Reported measurements

Experiments find that CsI3 (Pnma) has a unit cell of a = 11.09 Å, b = 6.86 Å, c = 9.98 Å, 47.45 Å³ per atom.

Experiment gives Gd0.9Y0.1PtMg (P-62m) a unit cell of a = 7.362 Å, c = 4.086 Å.

Experiments find that C11H7N (P-1, 173 K) has a unit cell of 11.31 Å³ per atom.

Experiments find that LiAl0.77Fe0.23Si2O6 (C2/c, 295 K) has a unit cell of a = 9.499 Å, b = 8.44 Å, c = 5.236 Å.

Experiment gives UCoAs2 (P4/nmm) a unit cell of a = 3.962 Å, c = 9.149 Å, 17.95 Å³ per atom.

Experiment gives La2Zr1.4Ce0.6O7 (Fd-3m, 99.4% dense) a unit cell of a = 10.873 Å.

Experiment gives Er2O2S (P-3m1, powder) a unit cell of a = 3.76 Å.

Experiment gives Ce2PdIn8 (P4/mmm, tetragonal Ho2CoGa8 type) a unit cell of a = 4.688 Å, c = 12.203 Å.

Experiment gives Gd2Ni7 (P63/mmc, powder, hexagonal 2H, Ce2Ni7-type) a unit cell of a = 4.962 Å, c = 24.23 Å.

Experiments find that SrAg2Sn2 (I4/mmm) has a unit cell of a = 4.67 Å, c = 11.73 Å.

Experiments find that V2Ni2O7 (P21/c) has a unit cell of 11.33 Å³ per atom.

Experiments find that BaSb2 (P21/m, 293 K) has a unit cell of a = 5.176 Å, b = 4.356 Å, c = 9.431 Å.

Experiments find that CeRhSi3 (I4mm) has a unit cell of c = 9.785 Å.

Experiments find that NaMnC3N3O (P21/c, 15 K) has a unit cell of 16.39 Å³ per atom.

Experiment gives Te2Br (Pnma) a unit cell of a = 14.921 Å, b = 4.005 Å, c = 12.843 Å, 31.98 Å³ per atom.

Experiments find that La2Co3 (Cmce) has a unit cell of a = 4.853 Å, b = 10.35 Å, c = 7.801 Å, 19.59 Å³ per atom.

Experiments find that CeCoSi (P4/nmm, powder, tetragonal CeFeSi type) has a unit cell of a = 4.054 Å, c = 6.978 Å.

Experiments find that MoPbO4 (I41/a) has a unit cell of a = 5.431 Å, c = 12.107 Å, 14.88 Å³ per atom.

Experiment gives Zn5P6H18O30 (P-1) a unit cell of 11.47 Å³ per atom.

Experiment gives C11H12O5 (P1, 291 K) a unit cell of 9.26 Å³ per atom.

Experiment gives Sr2BBrN2 (R-3m, powder) a unit cell of c = 26.461 Å.

Experiment gives CePt3B (P4mm, tetragonal CePt3B type) a unit cell of a = 4.003 Å, c = 5.075 Å.

Experiment gives C8H15ClN2O4 (P21/c, 293 K) a unit cell of 9.51 Å³ per atom.

Experiments find that TaPtSi (Pnma, powder) has a unit cell of a = 6.406 Å, b = 3.805 Å, c = 7.38 Å.